TmAu (Pm-3m) by measurement -> unit cell a = 3.52 Å, 21.80 Å³ per atom
SrBrF (P4/nmm) by measurement -> unit cell a = 4.217 Å, c = 7.337 Å
SmMgSn (I4/mmm, powder) by measurement -> unit cell a = 4.434 Å, c = 16.036 Å
Y2V2O7 (Fd-3m) by measurement -> unit cell a = 10.014 Å
TbCuS2 (P21/c) by measurement -> unit cell 18.56 Å³ per atom
SmMnSi (P4/nmm, powder) by measurement -> unit cell a = 4.045 Å
Bi1.8Pb0.2Pd (I4/mmm) by measurement -> unit cell a = 3.365 Å, c = 12.944 Å
TiGa3 (I4/mmm) by measurement -> unit cell a = 3.931 Å, c = 8.109 Å, 15.66 Å³ per atom
H6C3O (P3221, 293 K) by measurement -> unit cell a = 10.229 Å, c = 10.909 Å, 8.24 Å³ per atom
AgBr (Fm-3m) by measurement -> unit cell a = 5.774 Å
FeAs2 (Pnnm, powder) by measurement -> unit cell a = 5.301 Å, b = 5.986 Å, c = 2.882 Å
Bi2Sr2CaCu2O8 (I4/mmm, powder) by measurement -> unit cell a = 3.825 Å, c = 30.82 Å